UFe4P12
Bandgap: 0.05 eV

Cu6PS5Br
Bandgap: 2.2 eV

As0.7P0.3
Bandgap: 0.28 eV

BiPO4 (P21/c)
Bandgap: 3.85 eV

RuPAs
Bandgap: 0.8 eV

nickel(II) phosphate (Ni3(PO4)2)
Bandgap: 4.74 eV